Reported measurements

Measurements on TiN1.11O0.10 (Fm-3m, film) yield a unit cell of a = 4.24 Å.